| Crystal | $E_g$ (eV) |
|---|---|
| CeAgSb₂ | 0 |
| FeNiSb₆ | 0.16 |
| Ba₂InSbSe₅ | 1.92 |
| Ca₃AlSb₃ | 0.65 |